| formula | value [meV], lab-measured |
|---|---|
| HfO2 (P21/c, powder): Effective ionisation (dissociation) energy of the shallow-donor state of interstitial muonium, the light analogue of interstitial H, in HfO2: 16(3) meV. It is a guide to the donor depth, positive meaning below the conduction band minimum, in the dilute single-atom limit. A deep atomic muonium state coexists with it | 16 |
| GaN (P63mc, film): Binding energy of a hole at the isoelectronic trap formed by dilute P on the N site of GaN (positive means a level above the valence band top), approximate, from thermal quenching of the P-bound exciton emission | 180 |